Sr4Sc2O6Ni2P2 has no band gap: it is a metal.

The conduction band of Sr4Ta2O9 lies around 4.81 eV above its valence band.

Another example is SrGa2O4, with a band gap of approximately 4.7 eV.

What is the band gap of Sr0.25Pb1.75GeSe4? It is 1.45 eV.